Table 4. Bandgap of some solids
Material	Eg (eV)
UCoGa	0
URu2Al10	0
U2Pt2In	0
UBe13	0
UMn2	0
URhGa	0
UPd2In	0
UPt	0
UO2	2.1
U2Pd2In	0